LaRh5 is metallic, so its band gap is 0 eV. Rhodium has a band gap of 0 eV. It is a metal. For dirhodium phosphide, the band gap is zero. What is the band gap of Ce7Rh3? It has none, as it is a metal. For rhodium(III) iodide, Eg = 1.2 eV. For LaRh3Si2, the band gap is zero.